AgNb0.35Ta0.65O3's gap is about 3.0 eV.

The gap of (TaSe4)2I (0.26 eV) is narrower than that of Sr5Ta4O15 (4.75 eV).

PbTa4O11 is known to have a gap of 3.8 eV.

K3Ta3Si2O13 possesses a gap of 4.1 eV.

CrTa3S6 is a metal, with no gap.